Table 3. Band gap of some solids
Material	Eg (eV)
BiNiO3	1.1
LaNi12B6	0